Lithium carbonate has a bandgap of approximately 7.5 eV.

The accepted value for the bandgap of Rb₂PdC₂ is about 2.77 eV.

What is the bandgap of CaC₆? It has none, as it is a metal.

C₂₂H₁₈NPCuI possesses a bandgap of about 2.3 eV.